AgInO₂'s bandgap is 1.92 eV.

For Sr₂V₂Se₃O₁₃, the bandgap is 2.96 eV.